Gap
- Na3C3N3O3: 5.06 eV
- SrBi2O6: 1.93 eV
- Sr2ZnGe2O7: 4.31 eV
- Pb3Nb4O13: 2.95 eV
- BiMnO3: 0.9 eV
- Cu3V2O8: 2.0 eV
- GaFeO3: 2.7 eV
- Rb3Ti3P5O20: 3.54 eV
- MgSiO3: 8.8 eV
- SrGeOSe2: 3.16 eV